Reported measurements

| compound | unit cell, measured |
|---|---|
| ScN (Fm-3m, film) | a = 4.513 Å |
| Sb2Pt (Pa-3) | a = 6.42 Å, 22.05 Å³ per atom |
| YbPdSb (F-43m) | a = 6.456 Å |
| Ti0.5Hf0.5 (P63/mmc) | a = 3.11 Å, c = 4.9 Å |
| CsPbBr3 (Pnma, powder, orthorhombic perovskite, Pbnm setting) | c = 11.77 Å |
| Eu2Pt2Ga (C2/c, powder) | b = 5.862 Å |
| SrH12C6S4O8F6 (C2/c, 143 K) | 12.12 Å³ per atom |
| Na2ZnSi3O8 (P21) | 12.78 Å³ per atom |
| Nb1.0434Cr1.9566 (Fd-3m) | a = 6.997 Å |
| Cs3AlF6 (Fddd, 300 K) | a = 13.031 Å, b = 18.484 Å, c = 39.024 Å |
| Lu2TiAl3 (R-3m, powder, 295 K) | a = 5.584 Å |
| Ca2Pd3Ga (R-3m) | c = 12.3 Å |